The valence and conduction bands of C22H18NPCuI are separated by about 2.3 eV. Cr2AlC is a metallic conductor, and has no forbidden gap.